| Compound | $E_g$ (eV) |
|---|---|
| RbV3Sb5 | 0 |
| Pb9Sb22S42 | 1.48 |
| Eu(CdSb)2 | 0.52 |
| Sb2Se3 | 1.2 |